Mg has a band gap of 0 eV. It is a metal. Eg(Mg2Ge) = 0.54 eV.